Take the band gap of SnS1.74Se0.26 to be 1.92 eV.

How wide is the band gap in Li0.5Ag0.5GaSe2? It's around 2.2 eV.